As measured, Ti0.04V0.96C (Fm-3m) is found to have a Young's modulus of 429 GPa.